| Compound | Band gap (eV) |
|---|---|
| ScBr₃ | 3.5 |
| CoSc | 0 |
| Mg(ScSe₂)₂ | 2.3 |
| ZnSc₂S₄ | 2.1 |
| Cs₂NaScI₆ | 3.1 |
| Re₂₄Sc₅ | 0 |